Experimental results

compound & method & static permittivity \\
\hline
BiSbO4 (C2/c, powder) & experiment & 20.1 \\
NdTaO4 (C2/c, ceramic, M-type fergusonite, I2/a, 300 K) & experiment & 18.7 \\
Bi0.5Na0.5Ti0.6Zr0.4O3 (R3c, 295 K) & experiment & 379 \\
NaClO3 (P213) & experiment & 5.6 \\
Sr5Ta4O15 (P-3m1, powder) & experiment & 43.5 \\
SrCO3 (Pnma, powder, 298 K) & experiment & 8.85 \\
Al2O3 (R-3c, in the basal plane, 300 K) & experiment & 9.395 \\
Ba2YbNbCe0.018O6.04 (Fm-3m, 97% dense) & experiment & 36 \\
LiCl (Fm-3m) & experiment & 11.95 \\
SrTiO3 (I4/mcm, perovskite) & experiment & 25460 \\
KNO3 (Pnma, powder, 293 K) & experiment & 4.37 \\
Al0.83Sc0.17N (P63mc, along c, 295 K) & experiment & 15.1 \\
Fe2O3 (R-3c, along c) & experiment & 20.6 \\
Ba3Nb2NiO9 (P-3m1, polycrystal) & experiment & 31.2 \\